Experimental results

- CaSi2 (R-3m): Approximate internal energy of transformation from rhombohedral CaSi2 (R-3m) to tetragonal CaSi2 (alpha-ThSi2 type, I41/amd): U(I41/amd) minus U(R-3m), per mole of CaSi2, from the measured pressure-temperature phase boundary and volume change. Positive means the tetragonal form lies higher: value (experimental) 4.9 kcal/mol
- GaAs (F-43m): Interaction parameter Omega = (mixing enthalpy)/[x(1-x)] for In replacing Ga in solid InxGa1-xAs, relative to GaAs and InAs, per mole of formula units (positive = mixing costs energy); deduced from a model-dependent fit to measured liquidus and solidus lines, the first of four quoted fits: value (experimental) 2 kcal/mol
- Ta (Im-3m): Activation energy for diffusion (jump barrier) of an interstitial C atom in bcc Ta: value (experimental) 39.6 kcal/mol